The accepted value for the band gap of Cd0.9716Zn0.0284Te is around 1.53 eV. CdGeAs2 is characterized by a band gap of 0.53 eV.